Laboratory data

Q: What elastic constant C44 has been measured for ReB2 (P63/mmc, hexagonal ReB2 type, 295 K)?
A: 269 GPa.

Q: What elastic constant C44 has been measured for Ta0.785W0.215 (Im-3m, 298 K)?
A: 85.27 GPa.

Q: What elastic constant C44 has been measured for Fe (Im-3m, 300 K)?
A: 117.8 GPa.

Task: give the experimental result for Cu (Fm-3m, fcc, 300 K).
Answer: elastic constant C44 74.64 GPa

Task: give the experimental result for Rb2SnBr6 (Fm-3m).
Answer: elastic constant C44 8.4 GPa

Q: What elastic constant C44 has been measured for TiCo (Pm-3m)?
A: 68 GPa.

Task: give the experimental result for Ta0.096W0.904 (Im-3m, 298 K).
Answer: elastic constant C44 146.1 GPa

Q: What elastic constant C44 has been measured for Nb0.63Mo0.37 (Im-3m, 298 K)?
A: 41.08 GPa.

Task: give the experimental result for LiF (Fm-3m, 300 K).
Answer: elastic constant C44 63.33 GPa

Task: give the experimental result for Mg0.8Li0.1Sc0.1SiO3 (Pbcn, 295 K).
Answer: elastic constant C44 81 GPa

Q: What elastic constant C44 has been measured for Re (P63/mmc)?
A: 161 GPa.

Q: What elastic constant C44 has been measured for NbP (I41md, tetragonal non-centrosymmetric, 77 K)?
A: 109 GPa.

Q: What elastic constant C44 has been measured for SrO (Fm-3m)?
A: 56 GPa.